Some typical values of the bandgap are 0.28 eV for Pb0.94Ge0.06Se and 0 eV for Fe₂Ge₂Yb.